Table 9. Forbidden gap of some solids
Material	Eg (eV)
UNi2Ga	0
La2MnNiO6	1.4
PrNi2B2C	0
KNiF3	6.2
Ni3V2O8	2.29
NiBr2	3.5